| Material | E_g (eV) |
|---|---|
| Tl₂SnS₃ | 1.44 |
| Cu₂BaSnS₄ | 1.95 |
| Cs₂HgSn₃S₈ | 2.72 |
| Sn(IO₃)₄ | 3.96 |
| KSnAsS₅ | 2.11 |
| InSn | 0 |
| Nb₄Sn | 0 |
| AgAlSnSe₄ | 1.85 |
| Cs₂SnS₁₄ | 2.44 |
| Mg₂SnS₄ | 2.05 |